UNi2Ga has no bandgap: it is a metal.

What is the bandgap of UTl3? It has none, as it is a metal.

UAs2 has no bandgap: it is a metal.

UPd2Ga has a bandgap of 0 eV. It is a metal.